Laboratory data

LaScO3 (Pnma, powder, 295 K): ScO6 bond-length distortion (mean squared relative deviation of the six Sc-O distances from their mean) of unsubstituted LaScO3 (x = 0 of La1-xYxScO3) | measured | value 0.099 1e-4
LaScO3 (Pnma, powder, 295 K): ScO6 bond-length distortion (mean squared relative deviation of the six Sc-O distances from their mean, average structure) with 80% of the La replaced by Y (0.099e-4 in LaScO3) | measured | value 0.414 1e-4
LaScO3 (Pnma, powder, 295 K): ScO6 bond-length distortion (mean squared relative deviation of the six Sc-O distances from their mean, average structure) with 60% of the La replaced by Y (0.099e-4 in LaScO3) | measured | value 0.183 1e-4